Cu6Ge6O24H12 is a wide-gap material whose band gap is 3.76 eV.

Tricalcium tungstate has a band gap of about 3.6 eV.

LiIn(IO3)4 is a wide-gap material. Its band gap is approximately 4.27 eV.

With a band gap of 2.2 eV, iron(III) titanate (Fe2TiO5) is a semiconductor.

Nb2Sn2O7 exhibits a band gap of 2.3 eV.

The band gap of K3GeS3(OH)(H2O) is 3.7 eV.

Ba2Cd(BO2)6 is known to have a band gap of 4.59 eV.

Ba1.9Eu0.1MgSi2O7 (E_g = 6.89 eV) is an insulator.

Another example is europium(II) orthosilicate, with a band gap of about 2.5 eV.

Nickel(II) phosphate has a 4.74 eV band gap.